- Zn0.8Mn0.2Se (F-43m, film): unit cell (measured) a = 5.699 Å
- YFe0.5Ni1.5Si2 (I4/mmm): unit cell (measured) a = 3.943 Å
- Er1.82Ni21B6 (Fm-3m): unit cell (measured) a = 10.652 Å
- BC9O2F6 (P21/c, 291 K): unit cell (measured) 11.63 Å³ per atom
- PrGa2 (P6/mmm): unit cell (measured) a = 4.292 Å, c = 4.293 Å, 22.83 Å³ per atom
- HoBi (Fm-3m, rock salt): unit cell (measured) a = 6.229 Å
- Te3Pt2 (R-3m): unit cell (measured) a = 4.003 Å, c = 50.89 Å, 23.54 Å³ per atom
- LaCoGe3 (I4mm): unit cell (measured) a = 4.35 Å, c = 9.868 Å, 18.67 Å³ per atom